Gap
- CsPbPSe4: 2.08 eV
- Pb5(VO4)3Cl: 2.99 eV
- K2Pb3C3O9F2: 4.32 eV
- CsPbBr2.4Cl0.6: 2.41 eV
- Cs4PbI6: 3.38 eV
- Pb3Sb8S15: 1.6 eV
- CsPb2Br5: 3.4 eV
- PbI2: 2.32 eV
- PbTa2V2O11: 2.24 eV
- Pb0.97Ge0.03Se: 0.25 eV